The conduction band of PbCrO4 lies 2.3 eV above its valence band.

Pb9Sb8S21 possesses an energy gap of 1.5 eV.

The energy gap of Pb3Ca is 0 eV, as it is metallic.

With an energy gap of 0.3 eV, PbSe0.5Te0.5 is a narrow-gap material.